| Material | $E_g$ (eV) |
|---|---|
| K3AgSn3Se8 | 1.8 |
| KClO3 | 8.0 |
| K2PdCl4 | 1.83 |
| KCu3S2 | 1.46 |
| KSnSb | 0.54 |
| KPb2Cl5 | 4.79 |
| K2Ag2GeSe4 | 2.0 |
| K0.3MoO3 | 0.15 |
| KGaGeSe4 | 2.32 |
| K0.8Ti1.73Li0.27O4 | 3.79 |